Na2In2GeS6
Bandgap: 3.17 eV

CsBa2SnS4Cl
Bandgap: 2.6 eV

CsHgSbSe3
Bandgap: 1.65 eV

DyNiSb
Bandgap: 0.13 eV

Cs3Bi1.6Sb0.4Br9
Bandgap: 2.52 eV

Sb2Te3
Bandgap: 0.3 eV